Cu2O has a 2.1 eV gap.

Consider Cu3HoS3, which has a gap of 1.65 eV.

The valence and conduction bands of CuP2 are separated by about 1.55 eV.

Take the gap of Sr2ZnCu2(SO)2 to be about 2.7 eV.